The gap is 1.55 eV for Cu2BaSnSe3S, 3.9 eV for K2ZnS2, 2.32 eV for ZnGa6Pb5S15, 2.36 eV for EuCu2SiS4, 2.5 eV for Ba3GeTeS4, 3.0 eV for Ba3GeS5, 0.54 eV for SnBi2S4, 2.0 eV for CsCuCe2S6, 0.15 eV for NiS and 2.32 eV for Ag2CdGeS4.